Energy gap
- BiOF: 3.6 eV
- Bi₂ClIO₂: 1.86 eV
- Li₃Bi: 0.7 eV
- CuTe₂Br: 1.2 eV
- Cs2SnCl2.68Br3.32: 3.55 eV
- Cs1.96K0.04AgBiBr6: 1.75 eV